Cs2TiBr2I4
Bandgap: 1.04 eV

CsCu2Br3
Bandgap: 3.89 eV

Cs5Cu3Cl6I2
Bandgap: 3.74 eV

Cs2MgSn3Se8
Bandgap: 1.92 eV